The accepted value for the bandgap of Cs2SnI2Cl2 is about 2.62 eV.

The bandgap of Cu2Sn0.5Si0.5S3 is around 1.4 eV.

La3SnGa5O14 possesses a bandgap of 4.6 eV.

Nb4Sn has a bandgap of 0 eV. It is a metal.

Consider Pb0.93Sn0.07Te, which has a bandgap of approximately 0.16 eV.

For K3Rb3Zn4Sn3Se13, the bandgap is around 2.6 eV.